The accepted value for the bandgap of PbTa₂V₂O₁₁ is 2.24 eV.

LiNb0.75Ta0.25O3 is known to have a bandgap of approximately 4.1 eV.

BTa₂ is a metal, with no bandgap.

Consider Li₂SrTa₂O₇, which has a bandgap of about 3.9 eV.